Experimental results

- K4HgTe3O (P212121, 100 K): unit cell (experimental) a = 9.02 Å, b = 10.17 Å, c = 14.022 Å, 35.73 Å³ per atom
- BHO2 (P21/c): unit cell (experimental) 8.87 Å³ per atom
- Al2SiO5 (P-1): unit cell (experimental) a = 7.12 Å, b = 7.848 Å, c = 5.574 Å
- BaYbFeCuO5 (P4mm): unit cell (experimental) a = 3.857 Å, c = 7.64 Å
- Mn3NiN (Pm-3m, powder, 295 K): unit cell (experimental) a = 3.881 Å
- Zn0.89Cd0.11WO4 (P2/c, 293 K): unit cell (experimental) a = 4.747 Å, b = 5.767 Å, c = 4.963 Å
- InP2H5O7 (P63mc, 293 K): unit cell (experimental) a = 5.469 Å, c = 13.099 Å, 11.31 Å³ per atom
- Rb2VAgSe4 (Fddd): unit cell (experimental) a = 5.995 Å, b = 13.7 Å, c = 23.927 Å, 30.71 Å³ per atom